Values from experiment

compound & method & electron mobility [cm²/(V s)] \\
\hline
CdIn2O4 (Fd-3m, film, Hall, 295 K) & experiment & 54 \\
CdS (P63mc, 1.4e+17 carriers per cm³, Hall, 300 K) & experiment & 300 \\
SnO2 (P42/mnm, 8.5e+15 carriers per cm³, 295 K) & experiment & 260 \\
Zn0.08Cd0.92S (P63mc, 3.4e+17 carriers per cm³, Hall, 300 K) & experiment & 210 \\
Sc0.8Al0.2N (Fm-3m, film, 9.5e+19 carriers per cm³, Hall, 295 K) & experiment & 0.83 \\
CdO (Fm-3m, film, 17 nm, Hall, 300 K) & experiment & 235 \\
SnPb2Se3 (Fm-3m, 1.1e+19 carriers per cm³, Hall, 295 K) & experiment & 350 \\
Al0.65Ga0.35N (P63mc, 2.1e+18 carriers per cm³, Hall, 295 K) & experiment & 20 \\
GaSb (F-43m, 300 K) & experiment & 3000 \\
CsBi4Te6.01 (C2/m, 1.5e+19 carriers per cm³, Hall, 267 K) & experiment & 419 \\
DyP (Fm-3m, film, Hall, 295 K) & experiment & 300 \\
Mg2Ge0.8Si0.2 (Fm-3m, 3.5e+17 carriers per cm³, Hall, 300 K) & experiment & 310 \\